The accepted value for the bandgap of Tm2S3 is 2.43 eV.

Another example is K2BaP2S6, with a bandgap of around 4.1 eV.

Take the bandgap of CdAl2S4 to be approximately 4.2 eV.

Another example is Ba3Sc1.5In0.5O5Cu2S2, with a bandgap of 2.8 eV.

For Ag6PS5Br, the bandgap is about 1.95 eV.

The bandgap of Cu0.68Ga0.64Ge0.35S2 (2.3 eV) is narrower than that of ZnAl2S4 (3.42 eV).

The valence and conduction bands of SbSI are separated by 1.84 eV.

IrS2's bandgap is about 0.9 eV.

For Cd2Hg2Br2S2, E_g = 2.41 eV.